{"formula": "SrPrCoO4 (I4/mmm, 298 K)", "source": "measured", "unit cell": "a = 3.782 Å, c = 12.343 Å"}
{"formula": "YB5.7 (Pm-3m)", "source": "measured", "unit cell": "a = 4.1 Å"}
{"formula": "EuH2 (Pnma, powder)", "source": "measured", "unit cell": "a = 6.261 Å, b = 3.81 Å, c = 7.224 Å"}
{"formula": "RbFeF3 (Pm-3m)", "source": "measured", "unit cell": "a = 4.174 Å"}
{"formula": "CdSe (P63mc)", "source": "measured", "unit cell": "a = 4.299 Å, c = 7.01 Å, 28.05 Å³ per atom"}
{"formula": "LaSe (Fm-3m)", "source": "measured", "unit cell": "a = 6.063 Å"}
{"formula": "Y2Cu2O5 (Pna21)", "source": "measured", "unit cell": "a = 10.832 Å, b = 3.495 Å, c = 12.491 Å, 13.14 Å³ per atom"}
{"formula": "Ba2PrCu3O7 (Pmmm)", "source": "measured", "unit cell": "a = 3.861 Å, b = 3.924 Å, c = 11.699 Å, 13.63 Å³ per atom"}
{"formula": "UTl3 (Pm-3m)", "source": "measured", "unit cell": "a = 4.688 Å, 25.76 Å³ per atom"}
{"formula": "NiPbO3 (R3c)", "source": "measured", "unit cell": "a = 5.363 Å, c = 14.09 Å"}
{"formula": "ScInCu2 (Fm-3m)", "source": "measured", "unit cell": "a = 6.362 Å, 16.09 Å³ per atom"}
{"formula": "Na2Ca0.004SO4 (Fddd, 298 K)", "source": "measured", "unit cell": "a = 5.863 Å"}
{"formula": "Mn7Pb3O15 (Cmcm)", "source": "measured", "unit cell": "a = 17.28 Å, b = 9.98 Å, c = 13.55 Å, 11.68 Å³ per atom"}
{"formula": "Pb8F14I2 (Cmcm, orthorhombic low-temperature ferroelastic phase, Bmmb, Bmmb setting, 296 K)", "source": "measured", "unit cell": "a = 6.07 Å, c = 25.077 Å"}
{"formula": "YFe4Co2Ge6 (Cmcm, 295 K)", "source": "measured", "unit cell": "a = 8.045 Å, b = 17.64 Å, c = 5.129 Å"}
{"formula": "Na3Fe2SbO6 (C2/m, 298 K)", "source": "measured", "unit cell": "11.28 Å³ per atom"}
{"formula": "Ti0.5Zr0.5O2 (Pbcn, alpha-PbO2 type, orthorhombic, 300 K)", "source": "measured", "unit cell": "a = 4.826 Å, b = 5.402 Å, c = 5.062 Å"}
{"formula": "CeB2C2 (P4/mbm, polycrystal)", "source": "measured", "unit cell": "c = 3.852 Å"}
{"formula": "Tb11Ni4In9 (Cmmm, polycrystal)", "source": "measured", "unit cell": "a = 14.406 Å"}
{"formula": "CaGaSi (P6/mmm)", "source": "measured", "unit cell": "c = 4.44 Å"}
{"formula": "Ba2SmCu3O6.045 (P4/mmm)", "source": "measured", "unit cell": "a = 3.885 Å, c = 11.853 Å"}
{"formula": "Tl2CdSnSe4 (I-42m, polycrystal)", "source": "measured", "unit cell": "a = 8.049 Å, c = 6.857 Å"}
{"formula": "C9H7Br2NO3 (P-1, 293 K)", "source": "measured", "unit cell": "11.70 Å³ per atom"}
{"formula": "C5H5O2N5 (P-1, 295 K)", "source": "measured", "unit cell": "10.46 Å³ per atom"}
{"formula": "ZrCl (R-3m, powder)", "source": "measured", "unit cell": "c = 26.693 Å"}
{"formula": "AuSn4 (Aea2, 298 K)", "source": "measured", "unit cell": "a = 6.512 Å, b = 6.516 Å"}
{"formula": "CsMoP2HO9 (P21/c)", "source": "measured", "unit cell": "15.16 Å³ per atom"}
{"formula": "P6H24N6O19 (R-3)", "source": "measured", "unit cell": "a = 15.445 Å, c = 7.553 Å, 9.46 Å³ per atom"}
{"formula": "AgAs0.7Sb0.3S2 (Fm-3m)", "source": "measured", "unit cell": "a = 5.569 Å"}
{"formula": "LiGa(MoO4)2 (P-1, 293 K)", "source": "measured", "unit cell": "a = 6.723 Å, b = 7.098 Å, c = 7.258 Å"}
{"formula": "NiH12Cl2O6 (C2/m, 100 K)", "source": "measured", "unit cell": "9.51 Å³ per atom"}
{"formula": "Zr0.93Se2 (P-3m1)", "source": "measured", "unit cell": "a = 3.77 Å, c = 6.135 Å"}